Laboratory data

Measurements on KErS2 (R-3m) yield a unit cell of a = 3.994 Å.